Measured properties

formula & method & value [1e-6 per atm] \\
\hline
Cu (Fm-3m, 273 K): Fractional decrease of copper's resistivity per atmosphere of hydrostatic pressure, -(1/rho)(d rho/dp), at 0 degC; positive means that the resistivity falls under pressure. Corrected for the wire's change of dimensions & experiment & 2.2 \\